Measured properties

ZnCl2 (Pna21): Measured volume of two formula units (one cell) of ZnCl2 in the layered P42/nmc (γ) form, against 303.59 A^3 for four formula units in the Pna21 (δ) form, so about 3.8% less per formula unit by measurement -> value 146.07 A^3